composition, source, value [cm-1/GPa]
"InN (P63mc, film, 295 K): Linear hydrostatic pressure coefficient of the mixed A1-E1 LO Raman band of wurtzite InN, 595 cm-1 at zero pressure (positive: stiffens on compression)", lab-measured, 4.8